The bandgap is 1.1 eV for CuSbSe₂, 0 eV for CuSSe, 2.56 eV for Cu₂SiS₃ and 1.42 eV for SrCuO₂.